With an energy gap of 3.72 eV, DyVO4 is a wide-gap material. It takes 2.0 eV to lift an electron across the energy gap of Te2V2O9. Mg2YVO6 is characterized by an energy gap of about 2.9 eV. Take the energy gap of V2PbO6 to be about 2.6 eV. Cd2BiVO6 and Li3VO4 have energy gaps of 2.78 and 3.87 eV, respectively. The energy gap of V3Ge is 0 eV, as it is metallic. V3Sb is a metallic conductor, and has no energy gap. For Ti0.9688V0.0312O2, E_g = 3.22 eV. The conduction band of Cs2LiVO4 lies 3.7 eV above its valence band.